Experimental results

composition & method & elastic constant C15 [GPa] \\
\hline
Ca0.96Na0.02Mg0.93Fe0.03Cr0.02Si2O6 (C2/c, 298 K) & experiment & 7.9 \\
CaMg(CO3)2 (R-3) & experiment & 13.7 \\